Measured properties

Measurements on K5NbC8N8 (I-4) yield a unit cell of a = 9.22 Å, c = 9.144 Å, 17.67 Å³ per atom. By experiment, one obtains for Nb2Si0.749C (P63/mmc) a unit cell of a = 3.196 Å, c = 12.548 Å. Measurements on C5H3Cl2HgI2N (C2/c, 110 K) yield a unit cell of a = 30.27 Å, b = 4.266 Å, c = 18.671 Å. Measurements on LiNb3O8 (P21/c, powder) yield a unit cell of c = 15.264 Å.